Rb₂TeI₆ has a 1.43 eV band gap. Another example is GeI₂, with a band gap of 2.59 eV.